Laboratory data

formula	value (experimental) [fraction of c]
VO2 (P42/mnm, powder, 300 K): Size of the average displacement of the metal atoms along c, either way from the ideal rutile site (zero in ideal rutile), from short-range metal-metal pairing at 300 K with 15% of V replaced by Mo	0.0151